Measured properties

When TaPdTe5 (Cmcm, layered orthorhombic, 296.02 K) is measured, the unit cell is a = 3.693 Å, b = 13.274 Å, c = 15.602 Å.
When K2EuTa5O15 (P4/mbm) is measured, the unit cell is a = 12.501 Å, c = 3.874 Å, 13.16 Å³ per atom.
Researchers measured CuIn0.96Te2 (I-42d) and found that its unit cell is a = 6.219 Å, c = 12.405 Å.
Researchers measured PrP3O9 (C2221) and found that its unit cell is a = 8.529 Å, b = 11.234 Å, c = 7.32 Å, 13.49 Å³ per atom.
When La2C3 (I-43d, powder, 5 K) is measured, the unit cell is a = 8.79 Å.
When La3Pr(CoP)8 (I4/mmm, 295 K) is measured, the unit cell is a = 3.822 Å, c = 10.891 Å.
Researchers measured LaCu6 (Pnma) and found that its unit cell is a = 8.164 Å, b = 5.187 Å, c = 10.231 Å, 15.47 Å³ per atom.
Researchers measured Re (P63/mmc, hcp, 300 K) and found that its unit cell is a = 2.761 Å.
When Sr0.17Ca0.83Co2Ge2 (I4/mmm) is measured, the unit cell is a = 4.007 Å, c = 10.361 Å.
Researchers measured PrNb5O14 (Pmmn) and found that its unit cell is a = 7.758 Å, b = 20.092 Å, c = 6.241 Å, 12.16 Å³ per atom.
When GaAgSe2 (I-42d, powder) is measured, the unit cell is a = 5.989 Å.
When CdAgF4 (I4/mcm, powder) is measured, the unit cell is c = 10.8 Å.
When NaY0.9685Er0.0315W2O8 (I-4, 295 K) is measured, the unit cell is a = 5.196 Å, c = 11.263 Å.
When Cu2AsH7PbO9 (P21/c, 293 K) is measured, the unit cell is 9.75 Å³ per atom.
When Nb3Os (Pm-3n) is measured, the unit cell is a = 5.14 Å.
When CaGe0.25Si0.75O3 (P-1) is measured, the unit cell is a = 7.97 Å, b = 7.369 Å, c = 7.114 Å.
When LaCuSb2 (P4/nmm, 295 K) is measured, the unit cell is a = 4.367 Å, c = 10.373 Å.
When C36H22Br2IN10 (P-1, 100 K) is measured, the unit cell is a = 7.569 Å.
Researchers measured SrH2I2O7 (C2/c) and found that its unit cell is 13.86 Å³ per atom.
Researchers measured TiO2 (Pbcn, powder) and found that its unit cell is a = 4.531 Å, b = 5.501 Å, c = 4.906 Å.
Researchers measured Ba7Sc6Al2O19 (P63/mmc) and found that its unit cell is a = 5.806 Å, c = 35.248 Å, 15.13 Å³ per atom.
When Nd3Ni2B2N2.7 (I4/mmm, 295 K) is measured, the unit cell is a = 3.595 Å, c = 20.486 Å.
Researchers measured BaNiN (Pnma) and found that its unit cell is a = 9.639 Å, b = 13.674 Å, c = 5.432 Å, 19.89 Å³ per atom.
Researchers measured GeIr (Pnma) and found that its unit cell is a = 5.611 Å, b = 3.49 Å, c = 6.281 Å, 15.37 Å³ per atom.